Band-gap energy
- Be₅Os: 0 eV
- Os₂Nb: 0 eV
- Os: 0 eV
- OsP₂: 1.2 eV
- B₂OsY: 0 eV
- CeOs₄P₁₂: 0.3 eV